Table 1. Band gap of some solids
Material	E_g (eV)
CeCo12B6	0
CeGa2	0
CePt	0
BaCeCuS3	1.8
CeAl2Ga2	0
CeSi	0